For Cu4Al3, the bandgap is zero.

ThAl3 is a metal ($E_g$ = 0 eV).

Ytterbium dialuminide (YbAl2) is a metal ($E_g$ = 0 eV).

Take the bandgap of Sr3AlSb3 to be 0.7 eV.

Beryllium aluminum oxide exhibits a bandgap of 9.0 eV.

Ytterbium orthoaluminate (YbAlO3) exhibits a bandgap of 5.0 eV.